Measured properties

formula, source, value [1e-6 per kgf/cm2]
"Au (Fm-3m, polycrystal, 301 K): Fractional decrease of the resistance of a hard-drawn gold wire per kgf/cm2 of hydrostatic pressure, -(1/R)(dR/dp), over the interval 607 to 806 kgf/cm2 at 28.3 °C (positive means that the resistance falls; not corrected for the wire's change of size)", lab-measured, 3.04